Experimental results

C (Fd-3m): Elastic compliance S11 of diamond: fractional change of the lattice constant along [001] per GPa of uniaxial stress along [001], small-strain limit; tensile stress and elongation are positive | measured | value 0.952 10^-3 per GPa